Measured properties

- Ca2Cu6P5 (I4/mmm, from 1.8 to 10 K, from the heat capacity, on a polycrystal): Sommerfeld coefficient (experimental) 5.64 mJ/(mol K²)
- Ce2IrIn8 (P4/mmm, from the heat capacity, on a single crystal): Sommerfeld coefficient (experimental) 1400 mJ/(mol K²)